Experimental results

composition, source, Curie temperature [K]
"Mn3GaC (Pm-3m, with antiferromagnetic order below about 150 K)", measured, 246
GdRh (Pm-3m), measured, 22
Fe2B (I4/mcm), measured, 1015
"Fe5Si3 (P63/mcm, roughly)", measured, 380